| composition | hole mobility [cm²/(V s)], experimental |
|---|---|
| Hf3Fe(CuS4)2 (Fd-3m, 2.3e+16 carriers per cm³, Hall, 298 K) | 6.5 |